Some typical values of the band gap are 3.9 eV for La₃NbO₇, 2.6 eV for RbPb₂Nb₃O₁₀, 0 eV for PtNb, 3.4 eV for NaNbO₃, 0 eV for Zr0.25Nb0.75, 0 eV for Nb₆C₅, 1.89 eV for NbS₂Cl₂, 0 eV for Nb0.6Ir0.4, 3.4 eV for Nb₂O₅ and 0.2 eV for Nb₃Se₁₂I.